| Crystal | Bandgap (eV) |
|---|---|
| In3As1.989P1.011 | 0.7 |
| BaPS3 | 4.3 |